Table 2. Gap of some solids
Material	Eg (eV)
USnAu	0
FeGa₅U	0
U₃Cu₃Sn₄	0
C₂RhU₂	0